## GeO2 (P3121, 295 K): Piezoelectric coefficient d11 of quartz-type GeO2 at room temperature: electric polarisation along a twofold <11-20> (X) axis per unit uniaxial stress along that same axis, in the small-stress limit. Magnitude (uncertainty 0.4 pC/N); the polarisation reverses between tension and compression
Experimental results
value: 6.2 pC/N